The accepted value for the band gap of Si4Al2O2N6 is around 6.2 eV. SrMg3SiN4 is characterized by a band gap of approximately 3.9 eV. Consider C5H6ClN3O2, which has a band gap of 2.87 eV. E_g(BaSiN2) = 4.1 eV. CuN3 (E_g = 4.17 eV) is a wide-gap material. The conduction band of Ti3N4 lies 0.93 eV above its valence band.